Reported measurements

[measured] Fe4N (P-43m, film, 10 K): Approximate total moment per formula unit at 10 K of ferromagnetic Fe4N in its Pm-3m (gamma-prime) structure; the value in that phase, not a difference from P-43m: value = 8.5 muB per Fe4N formula unit